Band gap
- ZrS2: 1.68 eV
- ZrSnS3: 1.16 eV
- HfZr2: 0 eV
- RbCuZrSe3: 0.95 eV